| Crystal | E_g (eV) |
|---|---|
| CuTeBr | 1.4 |
| CuFeS2 | 0.53 |
| Cu2ZnSn0.1Ge0.9S4 | 2.2 |
| KCu3S2 | 1.46 |
| CuSe2Cl | 1.45 |
| Cu6Si6O24H12 | 3.8 |